Q: What band gap has been measured for Na2Nb4O11 (C2/c, powder)?
A: 3.6 eV.

Task: give the experimental result for CsMg0.25W1.75O6 (Fd-3m, diffuse reflectance).
Answer: band gap 3.5 eV

Q: What band gap has been measured for Ga2O3 (Pna21, film, epsilon, orthorhombic (pseudo-hexagonal), photoconductivity and optical absorption)?
A: 4.6 eV.

Task: give the experimental result for MnSe (P63mc, nanostructure, optical gap).
Answer: band gap 3.5 eV